Ho(FeGe)2
Band-gap energy: 0 eV

HoNbO4
Band-gap energy: 4.93 eV